Band gap
- LaOs4As12: 0 eV
- Ga0.917In0.083As0.079Sb0.921: 0.62 eV
- As2S3: 2.5 eV
- Ca2CdAs2: 1.0 eV
- Na2Cr3As3: 0 eV
- La3AsS5Br2: 2.83 eV